{"formula": "Ir0.9Cu0.1O2 (P42/mnm)", "source": "measured", "unit cell": "a = 4.505 Å, c = 3.149 Å"}
{"formula": "C4H3NOS2 (P-1, 298 K)", "source": "measured", "unit cell": "12.81 Å³ per atom"}
{"formula": "H14PtC6N2Cl2O2 (Pc, 100 K)", "source": "measured", "unit cell": "10.52 Å³ per atom"}
{"formula": "La0.4Sr1.6MnO4 (I4/mmm, 295 K)", "source": "measured", "unit cell": "a = 3.857 Å, c = 12.402 Å"}